Ba₃S(GeOS₃) is a wide-gap material. Its band gap is 3.63 eV.

Cu₂BaGeSe₄'s band gap is around 1.88 eV.

The accepted value for the band gap of BaHgSnSe₄ is approximately 1.98 eV.

Consider Ba₄SiSb₂Se₁₁, which has a band gap of about 1.43 eV.

Take the band gap of BaTa₂V₂O₁₁ to be 2.36 eV.

BaBrI is known to have a band gap of approximately 5.58 eV.